Laboratory data

RbCl (Fm-3m, 295 K) by measurement -> bulk modulus 16.3 GPa
Sr3GaSb3 (P21/c, polycrystal, 98% dense, 300 K) by measurement -> bulk modulus 39.4 GPa